Values from experiment

compound	value (experimental) [1e-5 1/K]
NaMgF3 (Pnma, powder): Volume thermal expansion coefficient of NaMgF3 in the cubic Pm-3m phase, above 765 degC at ambient pressure, against 8.80e-5 1/K in the orthorhombic Pnma phase below the transition	9.49
ZnO (P63mc, polycrystal, 300 to 1273 K): Zero-pressure volume thermal expansion coefficient of ZnO after the change from wurtzite to rocksalt (Fm-3m), taken as constant over 300-1273 K in an equation-of-state fit to volumes measured at about 3-10 GPa. This is the rocksalt phase's own value, not a difference (positive = expands on heating)	5.2